The valence and conduction bands of FeSb₂Te are separated by 0.27 eV. Lead telluride is a narrow-gap material whose band gap is about 0.31 eV. Another example is lanthanum copper oxytelluride (LaCuOTe), with a band gap of around 2.31 eV. GST is known to have a band gap of around 0.5 eV.